Some typical values of the band gap are 0.2 eV for PdSe, 0 eV for PdGa₅, 0.65 eV for PdP₂, 0 eV for PdSn₂, 0 eV for PdMn, 0 eV for Ca₃Pd₄Bi₈, 2.12 eV for P₂Pd₃S₈, 0 eV for PdSc, 0 eV for LaPd₂As₂ and 0 eV for Pd₃P.